| Material | Energy gap (eV) |
|---|---|
| LaF3 | 9.7 |
| LiBaF3 | 9.8 |
| CdF2 | 8.0 |
| LaSeF (P4/nmm) | 2.2 |
| BaBrF | 8.3 |
| NbO2F | 3.2 |